Band gap
- Ba3Sc1.5In0.5O5Cu2S2: 2.8 eV
- InAs0.81P0.19: 0.56 eV
- CaAuIn2: 0 eV
- CsIn0.33W1.67O6: 3.5 eV
- InSb2Se4Br: 1.35 eV
- Cs2InP2S7: 3.24 eV
- Cd3In2Te6: 1.16 eV
- Gd2InSbO7: 2.9 eV
- CuGa0.75In0.25Se2: 1.46 eV
- LaIn3: 0 eV